palladium diantimonide
Bandgap: 0 eV

Ti3Sb
Bandgap: 0 eV

Bi0.6Sb1.4Te3
Bandgap: 0.18 eV

Ce3Sb4Au3
Bandgap: 0.07 eV

Cs3Sb1.86Bi0.14Cl9
Bandgap: 2.88 eV

LaOs4Sb12
Bandgap: 0 eV

MnSb2Se4
Bandgap: 0.31 eV

PdSbSe
Bandgap: 0 eV

K2SbF2Cl3
Bandgap: 4.01 eV

Tl7Sb2
Bandgap: 0 eV